AsHfOs
Bandgap: 0 eV

Ca6As1.01Sb0.99N2
Bandgap: 1.5 eV

ZnSnAs₂
Bandgap: 0.7 eV

AgAsSe₂
Bandgap: 0.9 eV

NbSiAs
Bandgap: 0 eV

Rb₇NbAs₄
Bandgap: 1.8 eV

SiAs
Bandgap: 1.45 eV

NdZnAsO
Bandgap: 1.9 eV

CsFe₂As₂
Bandgap: 0 eV

InAs0.66P0.34
Bandgap: 0.7 eV